Bandgap
- copper gallium selenide (CuGaSe2): 1.68 eV
- GaCuO2 (Pna21): 1.47 eV